The accepted value for the band gap of Ag₆PS₅Br is around 1.95 eV.

Consider AgIn(WO₄)₂, which has a band gap of about 3.12 eV.

The conduction band of AgAlSnSe₄ lies about 1.85 eV above its valence band.

The valence and conduction bands of In2Cu0.9AgTe4 are separated by approximately 0.89 eV.